Table 9. Energy gap of some solids
Material	$E_g$ (eV)
ScCuS₂	2.05
Sc₆OsTe₂	0
Ir₂Sc	0
Fe₃Sc₂Si₅	0